Band gap
- KHgSb: 0.2 eV
- Ga0.938In0.062As0.059Sb0.941: 0.64 eV
- K2CsSb: 1.0 eV
- Ba2Sb2O2S3: 2.78 eV